Table 9. Bandgap of some solids
Material	E_g (eV)
yttrium oxide	5.6
yttrium monobismuthide	0
Y3Os8B6	0
YPd3	0
yttrium monosilicide (YSi)	0
Y2C2Cl2	0